Table 4. Band gap of some solids
Material	$E_g$ (eV)
SrNb₂V₂O₁₁	2.01
Rh₄Sn₁₃Sr₃	0
SrCdSiS₄	3.61
SrZnGeS₄	3.63
BaSrZnWO₆	3.5
Sr₂TaInO₆	3.84
K₂SrTa₂O₇	3.8
strontium sulphide (SrS)	4.1
Na₂SrSnS₄	3.12
strontium metaniobate	4.18